Some typical values of the band gap are 1.5 eV for nickel thiogallate, 2.14 eV for Ga2Sn2S5, 1.96 eV for Ga0.997B0.003Se and 0 eV for Mo8Ga41.